The bandgap of Nb2B5 is 0 eV, as it is metallic.

The accepted value for the bandgap of Cu3NbS3.4Se0.6 is approximately 2.44 eV.

Nb3O7F exhibits a bandgap of around 3.39 eV.

Ba0.5Sr0.5Nb2O6 is characterized by a bandgap of 3.4 eV.